Laboratory data

| formula | unit cell, experimental |
|---|---|
| TbAlNi (P-62m) | a = 6.899 Å, c = 3.975 Å, 18.21 Å³ per atom |
| RbAu3Se2 (P-3m1) | a = 6.112 Å, c = 5.224 Å, 28.17 Å³ per atom |
| NaZnH5C2P2O6 (P21/c, 293 K) | 10.84 Å³ per atom |
| KLiSO4 (P63) | a = 5.142 Å, c = 8.634 Å, 14.12 Å³ per atom |
| C9H7IN2O (P-1, 120 K) | 11.91 Å³ per atom |
| AgIn5Te8 (P-42m, polycrystal) | a = 6.212 Å, c = 12.456 Å |
| ThNi5 (P6/mmm) | a = 4.911 Å, c = 3.982 Å, 13.86 Å³ per atom |
| UMo5O16 (P2, 293 K) | 13.36 Å³ per atom |
| BaEr2ZnO5 (Pnma, powder, orthorhombic green phase (BaY2CuO5 type), (Pbnm setting) | a = 7.045 Å, b = 12.298 Å, c = 5.694 Å |
| HoCuMg4 (Cmmm) | a = 13.614 Å, b = 20.393 Å, c = 3.846 Å |
| HoAu4 (I4/m) | a = 6.653 Å, c = 4.174 Å, 18.48 Å³ per atom |
| LaFePO (P4/nmm, powder, 298 K) | a = 3.963 Å, c = 8.509 Å |
| SrPd2Si2 (I4/mmm, powder) | a = 4.31 Å, c = 9.876 Å |
| TbCoC0.93 (P42/mmc) | a = 3.65 Å, c = 6.928 Å |
| ZnCr2Se4 (Fd-3m, powder, cubic spinel, 50 K) | a = 10.486 Å |
| CoC2S2N2 (C2/m, 2 K) | 16.55 Å³ per atom |
| Mg2SiIr5B2 (P4/mbm) | a = 9.317 Å, c = 2.894 Å |
| C (Fm-3, 296 K) | a = 14.26 Å, 12.08 Å³ per atom |
| Sn0.91Co0.09S2 (P-3m1, nanostructure) | c = 5.92 Å |
| C15BrCl6 (P-1, 100 K) | 16.64 Å³ per atom |
| Co3Sn2S2 (R-3m, powder, shandite, hexagonal setting) | a = 5.369 Å, c = 13.179 Å |
| Sc3In (P63/mmc) | a = 6.42 Å, c = 5.18 Å |
| SmF3 (P6322) | a = 6.98 Å, c = 7.15 Å, 12.57 Å³ per atom |
| LiSb3O8 (P21/c) | 11.20 Å³ per atom |
| LiCoPO4 (Pnma, olivine, Pnma setting, 8 K) | a = 10.159 Å |
| Zn1.685In2.21S5 (P63mc) | a = 3.851 Å, c = 30.85 Å |
| C6H15N3O7 (P21) | a = 7.851 Å, b = 5.441 Å, c = 12.806 Å |
| CuC5O2N3H5Br (P21/c, 100 K) | 11.58 Å³ per atom |
| Na5UH3S4O19 (P-1, 293 K) | 12.53 Å³ per atom |
| Sr2LiOsO6 (I4/m, powder, 300 K) | c = 7.975 Å |
| Cs2Mo7O22 (C2/c) | 15.30 Å³ per atom |
| PrPd3S4 (Pm-3n, powder) | a = 6.699 Å |